## InSb (F-43m, heavy holes)
Measured results
hole mass: 0.263 m_e

## Pb0.7Sn0.3Se (Fm-3m, 4.2 K)
Measured results
hole mass: 0.056 m_e

## InSe (R3m, 3-layer polytype, in the basal plane)
Measured results
hole mass: 0.73 m_e

## SnSe (Pnma, orthorhombic Pnma (low-temperature phase), along a, 20 K)
Measured results
hole mass: 0.42 m_e

## MoS2 (P63/mmc, monolayer, single layer)
Measured results
hole mass: 0.55 m_e

## Sr3Ga0.93Zn0.07Sb3 (P21/c, 300 K)
Measured results
hole mass: 0.9 m_e

## FeSi2 (Cmce)
Measured results
hole mass: 0.9 m_e

## ZnS (P63mc, along c)
Measured results
hole mass: 1.4 m_e

## P (Cmce, few layer, 4 layers, black phosphorus (puckered honeycomb layers), along a, 4.5 K)
Measured results
hole mass: 0.9 m_e

## C (Fd-3m, diamond, heavy holes)
Measured results
hole mass: 0.653 m_e

## Cu2CoSnS3Se (I-42m, 1.9e+18 carriers per cm³, 298 K)
Measured results
hole mass: 0.52 m_e

## YbEu(MgBi)4 (P-3m1, 300 K)
Measured results
hole mass: 0.68 m_e

## SiC (F-43m, light holes)
Measured results
hole mass: 0.45 m_e

## NiSi2.98B0.02P4 (I-42m, 300 K)
Measured results
hole mass: 3.5 m_e

## CuAlO2 (R-3m, delafossite 3R, in the basal plane, 300 K)
Measured results
hole mass: 0.9 m_e

## EuMg2Bi2 (P-3m1, powder, 300 K)
Measured results
hole mass: 0.71 m_e